GdCu5.58Ga6.42 (I4/mmm, 298 K) | experimental | unit cell a = 8.64 Å, c = 5.17 Å